KNb₃O₈ exhibits an energy gap of about 3.7 eV.

CuWO₄ is a semiconductor. Its energy gap is 2.3 eV.

KTa0.5Nb0.5O3 is a wide-gap material. Its energy gap is approximately 3.6 eV.

The energy gap is 3.5 eV in CsMg0.25W1.75O6, against 2.4 eV in Cu(OH)Cl.

Consider Cu₃LiSn₂O₆, which has an energy gap of around 2.2 eV.

Mn₂O₃ is a narrow-gap material whose energy gap is 0.45 eV.

For Lu0.5Tb0.5VO4, the energy gap is about 3.0 eV.

The energy gap is 7.08 eV in GdAl₃(BO₃)₄, against 2.71 eV in Bi₃SbO₇.